Energy gap
- KLaTiO4: 4.09 eV
- KSmGeSe4: 2.2 eV